The accepted value for the energy gap of BaSn₂S₅ is 2.35 eV.

For Ba₂GdInSe₅, the energy gap is 2.24 eV.